LaS3Y
Band gap: 2.0 eV

TeY
Band gap: 0 eV